The gap of CsDyZnS₃ is approximately 3.84 eV. Cu₃DyS₃ and Dy₄GaSbS₉ have gaps of 1.6 and 2.58 eV, respectively. The gap of NdCuTeO is about 2.26 eV.